In the laboratory, NiO (Fm-3m, roughly, at 78 K, by inelastic neutron scattering, on a crystal with four domains) shows a magnon speed of 37.98 km/s.

In the laboratory, BaMn2As2 (I4/mmm, roughly, along c, from the fitted exchange constants, at 8 K, by inelastic neutron scattering, on a powder) shows a magnon speed of 28.87 km/s.